BTa2 has a band gap of 0 eV. It is a metal. The band gap of (TaSe4)2I (0.26 eV) is narrower than that of BaTa2V2O11 (2.36 eV). TlTaS3 is a semiconductor. Its band gap is 0.78 eV.